Bi₄Ge₃O₁₂
Bandgap: 4.1 eV

WO₂Cl₂
Bandgap: 2.8 eV

Pb0.67La0.22TiO3
Bandgap: 3.26 eV

Bi₂Ga₄O₉
Bandgap: 2.75 eV